The forbidden gap is 2.5 eV for Pb4SCl6, 2.63 eV for AgHgPS4, 2.02 eV for BaCu3InS4, 0.32 eV for PbTe0.55Se0.35S0.1, 0.93 eV for SnSe0.87S0.1I0.03, 2.62 eV for Nd4(GeS4)3, 0.9 eV for iridium disulfide, 0.2 eV for Bi2Te1.584S1.416, 0 eV for MnTa3S6 and 2.56 eV for LaSO.